Silver aluminum ditelluride is a semiconductor with a band gap of about 2.27 eV. Consider Al2Ag2Bi2S3Cl8, which has a band gap of about 2.2 eV. Silver bismuth diselenide (AgBiSe2) is known to have a band gap of 0.6 eV. Take the band gap of argentous fluoride (AgF) to be about 2.8 eV. Take the band gap of silver(I) telluride (Ag2Te) to be 0.06 eV. The accepted value for the band gap of silver gallium germanium sulfide is about 2.8 eV.